Values from experiment

[experimental] Sb2S3 (Pnma, 298 K): formation enthalpy = -152 kJ/mol
[experimental] SnS2 (P-3m1): formation enthalpy = -153 kJ/mol
[experimental] TiB2 (P6/mmm, 298 K): formation enthalpy = -315 kJ/mol
[experimental] ZnF2 (P42/mnm, 298 K): formation enthalpy = -764 kJ/mol
[experimental] Al3V (I4/mmm, 298 K): formation enthalpy = -109 kJ/mol
[experimental] AlH3 (R-3c, powder): formation enthalpy = -11 kJ/mol
[experimental] LiFeO2 (Fm-3m): formation enthalpy = -751 kJ/mol
[experimental] LiAl(SiO3)2 (C2/c, 298.15 K): formation enthalpy = -3050 kJ/mol
[experimental] CoCO3 (R-3c, powder, 298 K): formation enthalpy = -723 kJ/mol
[experimental] Mg1.935Pd1.065 (Fd-3m, Mg2Pd intermetallic, 298 K): formation enthalpy = -168 kJ/mol
[experimental] SnPt3 (Pm-3m, give or take 0.022, at 298 K, by direct calorimetry): formation enthalpy = -200 kJ/mol
[experimental] HfAl0.82Zn2.18 (Pm-3m, 300 K): formation enthalpy = -153 kJ/mol
[experimental] Al2Si2H4O9 (P1, powder, 298 K): formation enthalpy = -4120 kJ/mol
[experimental] Li3N (P6/mmm, 298 K): formation enthalpy = -165 kJ/mol
[experimental] NiFe2O4 (Fd-3m, 298.15 K): formation enthalpy = -1070 kJ/mol
[experimental] In7Pd3 (Im-3m, at 300 K, by direct drop calorimetry): formation enthalpy = -430 kJ/mol